Sr2F2Bi0.667S2
Band gap: 1.85 eV

Pb2As2S5
Band gap: 1.64 eV

Cd2GaAgS4
Band gap: 2.28 eV

KSbP2S6
Band gap: 2.9 eV